The band gap of TlGaSnSe4 (1.95 eV) is narrower than that of La3SnGa5O14 (4.6 eV).

Another example is Ga0.85In0.15Se, with a band gap of around 1.89 eV.

Ga1.2In0.8O3 ($E_g$ = 3.82 eV) is a wide-gap material.

What is the band gap of Li5GaSe4? It is 3.2 eV.

GaInP2 has a band gap of 1.9 eV.

Ga4B2O9 has a wider band gap (4.46 eV) than AGSe (1.8 eV).

Another example is Al0.8Ga0.2Sb, with a band gap of around 1.49 eV.

The band gap of LuGG (Lu3Ga5O12) is approximately 5.53 eV.